Experimental results

Task: give the experimental result for H8C3SN3ClO (P212121, 298 K).
Answer: unit cell a = 5.2 Å, b = 9.592 Å, c = 15.215 Å, 11.16 Å³ per atom